compound, source, unit cell
"AsH17C6N2O5 (P-1, 120 K)", experimental, 8.40 Å³ per atom